GdFe3(BO3)4 (P3121, of the Fe moments, by specific heat and spectroscopy, on a single crystal, for Fe) by measurement -> Néel temperature 37 K
Ho2Ni3Si5 (Ibam, roughly, of the Ho moments, by magnetic susceptibility, for Ho) by measurement -> Néel temperature 6 K
AlPdPr (P-62m, by magnetic measurements and neutron diffraction) by measurement -> Néel temperature 4.2 K
Cu2FeSiS4 (Pmn21, from the magnetic susceptibility, on a powder) by measurement -> Néel temperature 14 K
Cu2H3ClO3 (P21/m) by measurement -> Néel temperature 7.2 K
CaFe2O4 (Pnma, by neutron diffraction, on a single crystal) by measurement -> Néel temperature 200 K
DyNbO4 (C2/c, from the magnetic susceptibility) by measurement -> Néel temperature 1.6 K
Ge12NdPt4 (Im-3, by specific heat, on a polycrystal) by measurement -> Néel temperature 0.67 K